Band gap
- Nb3Se12I: 0.2 eV
- HfS1.6Se0.4: 1.73 eV
- Cs2FeP2Se6: 2.02 eV
- Zn0.83Cd0.17Se: 2.49 eV
- Li2BaGeSe4: 2.4 eV
- SrZnSnSe4: 2.14 eV
- CsPbPSe4: 2.08 eV
- BaGa4Se7: 2.64 eV
- CaSe: 3.85 eV
- LaOCuSe: 2.8 eV